Laboratory data

CuAl0.4Ga0.6Te2 (I-42d, film) by measurement -> unit cell c = 11.977 Å
Ba2BiSbO6 (Fm-3m) by measurement -> unit cell a = 8.579 Å, 15.79 Å³ per atom
TaInO4 (P2/c, powder) by measurement -> unit cell b = 5.777 Å
C9H9N2O2 (P-1, 120 K) by measurement -> unit cell 9.46 Å³ per atom
MgSb2O6 (P42/mnm) by measurement -> unit cell a = 4.63 Å, c = 9.21 Å, 10.97 Å³ per atom
YMnO3 (Pnma, 50 K) by measurement -> unit cell b = 7.331 Å
LaNbO4 (C2/c) by measurement -> unit cell c = 5.2 Å
Tb5Ni2In4 (Pbam, powder, 130 K) by measurement -> unit cell a = 7.907 Å
In0.972Pd2.42Cu0.608 (I4/mmm) by measurement -> unit cell a = 4.125 Å, c = 7.202 Å
Dy2O2S (P-3m1, powder) by measurement -> unit cell a = 3.801 Å
CH2O (P-421c, 148 K) by measurement -> unit cell a = 8.741 Å, c = 4.474 Å, 10.68 Å³ per atom
Y8CoIn3 (P63mc, powder) by measurement -> unit cell a = 10.368 Å, c = 7.007 Å
AgTe3I (Pmna) by measurement -> unit cell a = 16.23 Å, b = 4.696 Å, c = 8.805 Å, 33.55 Å³ per atom
FeReP (Pnma) by measurement -> unit cell a = 5.509 Å, b = 3.688 Å, c = 6.714 Å
C12H8O2S (C2/c, 173 K) by measurement -> unit cell a = 10.043 Å, b = 13.844 Å, c = 7.024 Å
NbOCl2 (C2) by measurement -> unit cell a = 12.841 Å, b = 3.902 Å, c = 6.715 Å
Nd3Si2ClO8 (C2/c) by measurement -> unit cell 13.94 Å³ per atom
CdH5C5N2O5 (P21/c, 296 K) by measurement -> unit cell 10.64 Å³ per atom
LiSbO3 (Pnna) by measurement -> unit cell a = 5.182 Å, b = 4.901 Å, c = 8.489 Å, 10.78 Å³ per atom
Rh0.5Pt0.5 (Fm-3m, fcc solid solution, 300 K) by measurement -> unit cell a = 3.865 Å
Cs2SeCl6 (Fm-3m) by measurement -> unit cell a = 10.26 Å
C9H9N5O (P-1, 100 K) by measurement -> unit cell 9.43 Å³ per atom
Pr3Co13B2 (P6/mmm) by measurement -> unit cell a = 5.067 Å
Na2TeO4 (Pbcn) by measurement -> unit cell a = 5.798 Å, b = 12.24 Å, c = 5.214 Å, 13.22 Å³ per atom
Ag3AuSe2 (I4132, powder, cubic, petzite type) by measurement -> unit cell a = 9.974 Å
EuHo2O4 (Pnma, powder) by measurement -> unit cell a = 10.048 Å
Tb2Al3Si2 (C2/m) by measurement -> unit cell 18.96 Å³ per atom
Ag0.928Na2.07YCl6 (R-3) by measurement -> unit cell a = 6.917 Å, c = 18.539 Å
KErP4O12 (C2221) by measurement -> unit cell a = 10.325 Å, b = 11.75 Å, c = 17.31 Å, 14.58 Å³ per atom
Cs3BS3 (P21/c) by measurement -> unit cell 33.02 Å³ per atom
K2ZnS2 (Ibam, powder, 300 K) by measurement -> unit cell a = 6.739 Å
Li1.94In1.53Ag0.53 (F-43m) by measurement -> unit cell a = 6.686 Å